Values from experiment

ZnTe (F-43m) | measured | electronic permittivity 7.3
AlN (P63mc, in the basal plane) | measured | electronic permittivity 4.2